The forbidden gap of YbAs is 0 eV, as it is metallic.

YbAlO3 has a 5.0 eV forbidden gap.

YbPd is a metal ($E_g$ = 0 eV).

YbFe4P12 has a forbidden gap of 0 eV. It is a metal.